{"formula": "LaVO3 (Pnma)", "source": "measured", "unit cell": "a = 5.556 Å, b = 7.849 Å, c = 5.553 Å, 12.11 Å³ per atom"}
{"formula": "Zr0.9Eu0.1O1.95 (P42/nmc, doped, tetragonal)", "source": "measured", "unit cell": "a = 3.614 Å, c = 5.2 Å"}
{"formula": "SiMo3 (Pm-3n)", "source": "measured", "unit cell": "a = 4.889 Å, 14.61 Å³ per atom"}
{"formula": "NaAlSi2O6 (C2/c, 2 K)", "source": "measured", "unit cell": "10.02 Å³ per atom"}
{"formula": "CuC6O10N6H12 (P-1, 120 K)", "source": "measured", "unit cell": "9.22 Å³ per atom"}
{"formula": "C5H4I2N2 (P-1, 100 K)", "source": "measured", "unit cell": "15.73 Å³ per atom"}
{"formula": "GeS2 (P21/c)", "source": "measured", "unit cell": "25.78 Å³ per atom"}
{"formula": "YNi2B2C (I4/mmm)", "source": "measured", "unit cell": "c = 10.566 Å"}